Bi2Mo0.94W0.06O6
Energy gap: 2.56 eV

LaWN3
Energy gap: 1.2 eV